What is the forbidden gap of B6P? It is approximately 3.3 eV. W5SiB2 has a forbidden gap of 0 eV. It is a metal. CeCrB4 is a metallic conductor, and has no forbidden gap. B4C is a semiconductor. Its forbidden gap is 2.09 eV. Consider SrB4O7, which has a forbidden gap of 10.33 eV. Sr2Mg(BO3)2 exhibits a forbidden gap of around 7.21 eV.